When ZrMn6Sn6 (P6/mmm, at 2 K, by neutron diffraction, for Mn) is measured, the ordered moment is 2.11 μB.

Researchers measured Sr2Mn3Sb2O2 (I4/mmm, powder, for Mn) and found that its ordered moment is 4.2 μB.

Researchers measured Cr0.904Ta4S8 (P63/mmc, for Cr, 1.5 K) and found that its ordered moment is 2.07 μB.

When CeRh0.95Co0.05In5 (P4/mmm, for Ce, 1.5 K) is measured, the ordered moment is 0.51 μB.

When Gd2Ti2O7 (Fd-3m, give or take 0.1, the largest, on the ordered three quarters of sites, at 0.03 K, by neutron diffraction, on a powder, for Gd) is measured, the ordered moment is 6.7 μB.

When Mn3GaC (Pm-3m, in the antiferromagnetic state, by neutron diffraction, for Mn) is measured, the ordered moment is 1.8 μB.

Researchers measured Cu0.9926Zn0.0074GeO3 (Pmma, for Cu) and found that its ordered moment is 0.14 μB.

When YbNiSi3 (Cmmm, orthorhombic, Cmmm, for Yb, 1.8 K) is measured, the ordered moment is 1.1 μB.

Researchers measured NdCoPO (P4/nmm, powder, layered RMXO-type oxide, for Co) and found that its ordered moment is 0.24 μB.

When SmN (Fm-3m, for Sm) is measured, the ordered moment is 0.035 μB.

Researchers measured ErMn6Sn6 (P6/mmm, the larger of two nearly equal moments, at 5 K, by neutron diffraction, on a single crystal, for Mn) and found that its ordered moment is 2.33 μB.

When Mn3Sn (P63/mmc, for Mn, 300 K) is measured, the ordered moment is 2.54 μB.

Researchers measured CrCuO2 (R-3m, for Cr, 5 K) and found that its ordered moment is 2.8 μB.

Researchers measured NdMnSi2 (Cmcm, give or take 0.2, at 2 K, by neutron diffraction, on a powder, for Mn) and found that its ordered moment is 2.29 μB.

When Ba0.78K0.22Fe2As2 (Fmmm, for Fe, 1.7 K) is measured, the ordered moment is 0.55 μB.

Researchers measured Y2Fe17 (R-3m, powder, for Fe, 10 K) and found that its ordered moment is 1.94 μB.

When Ba3CoNb2O9 (P-3m1, powder, for Co, 0.244 K) is measured, the ordered moment is 1.02 μB.

Researchers measured NdGaCo4 (P6/mmm, for Nd, 2 K) and found that its ordered moment is 3 μB.

When SmFeAsO (Cmme, ZrCuSiAs-type (1111), for Sm) is measured, the ordered moment is 0.6 μB.

When CeAg2Ge2 (I4/mmm, for Ce, 1.5 K) is measured, the ordered moment is 1.23 μB.

When RbVCl3 (P63/mmc, for V) is measured, the ordered moment is 2.31 μB.

Researchers measured FePd (P4/mmm, powder, for Fe) and found that its ordered moment is 3.01 μB.

Researchers measured YCo4B (P6/mmm, the larger of two different cobalt moments, for Co) and found that its ordered moment is 1.6 μB.

Researchers measured LiMnAs (P4/nmm, powder, tetragonal, antiferromagnetic, for Mn, 1.6 K) and found that its ordered moment is 3.72 μB.

Researchers measured Ba2FeMoO6 (Fm-3m, powder, for Fe, 10 K) and found that its ordered moment is 4.1 μB.

When Nd3RuO7 (P21/m, powder, low-temperature monoclinic, for Nd, 1.5 K) is measured, the ordered moment is 2.68 μB.

Researchers measured MgCr2O4 (I41/amd, for Cr) and found that its ordered moment is 1.94 μB.

Researchers measured BaFeO2F (P63/mmc, powder, 6H hexagonal perovskite, for Fe, 300 K) and found that its ordered moment is 3.65 μB.

When LaTiO3 (Pnma, orthorhombically distorted perovskite, for Ti) is measured, the ordered moment is 0.46 μB.

Researchers measured Fe4As2O11 (P-1, powder, for Fe) and found that its ordered moment is 3.34 μB.

Researchers measured UIr2Si2 (P4/nmm, for U) and found that its ordered moment is 0.1 μB.

When Sb1.905Cr0.095Te3 (R-3m, doped, tetradymite, for Cr, 2 K) is measured, the ordered moment is 2.98 μB.